Forbidden gap
- NaSn0.5Fe0.5S2: 1.5 eV
- NaHfCuSe₃: 1.3 eV
- Na₂Zn₂S₃: 3.6 eV
- Na₂CaV₄O₁₂: 2.92 eV
- NaAg₂: 0 eV
- NaIn₅S₈: 2.4 eV